Band gap
- Ga1.04In0.96P2: 1.9 eV
- NaInSnS₄: 2.4 eV
- In3As1.989P1.011: 0.7 eV
- indium trihydroxide (In(OH)₃): 5.15 eV
- AgIn(WO₄)₂: 3.12 eV
- CuInS0.4Se1.6: 0.99 eV